LuNi2B2C is metallic, so its forbidden gap is 0 eV. The conduction band of C26H16 lies approximately 1.4 eV above its valence band. For YPt2B2C, the forbidden gap is zero. C4H10N2O4 is an insulator whose forbidden gap is 5.1 eV.